{"formula": "Lu2CuTe2S2O14 (P-1, 298 K)", "source": "lab-measured", "unit cell": "13.99 Å³ per atom"}
{"formula": "ZrCr2 (P63/mmc, powder)", "source": "lab-measured", "unit cell": "a = 5.114 Å, c = 8.29 Å"}
{"formula": "TlCrO3 (Pnma, powder, 1.5 K)", "source": "lab-measured", "unit cell": "a = 5.395 Å, b = 7.64 Å, c = 5.292 Å"}
{"formula": "H5C4SNO4 (P21/c, 150 K)", "source": "lab-measured", "unit cell": "10.99 Å³ per atom"}
{"formula": "CaPbO3 (Pnma, powder)", "source": "lab-measured", "unit cell": "a = 5.888 Å"}
{"formula": "Cr0.95Ge0.05 (Im-3m)", "source": "lab-measured", "unit cell": "a = 2.894 Å"}
{"formula": "Zn0.9Ga0.1N0.1O0.9 (P63mc)", "source": "lab-measured", "unit cell": "a = 3.248 Å, c = 5.217 Å"}
{"formula": "SmSb0.93Te1.07 (P4/nmm)", "source": "lab-measured", "unit cell": "a = 4.298 Å, c = 9.263 Å"}